The conduction band of Ga0.917In0.083As0.079Sb0.921 lies 0.62 eV above its valence band.

Another example is GaAs0.5Sb0.5, with a band gap of approximately 0.81 eV.

Antimony(III) iodide's band gap is approximately 2.3 eV.

The conduction band of Ba2Sb2O2S3 lies 2.78 eV above its valence band.

For NaSbSe2, $E_g$ = 1.3 eV.

For Pb5Sb8S17, $E_g$ = 1.5 eV.

Mg3Sb1.2Bi0.8 is a narrow-gap material whose band gap is 0.24 eV.

CuPb13Sb7S24 has a 1.44 eV band gap.

The conduction band of K3Sb (α) lies about 1.1 eV above its valence band.

Al0.2Ga0.8Sb is characterized by a band gap of 0.94 eV.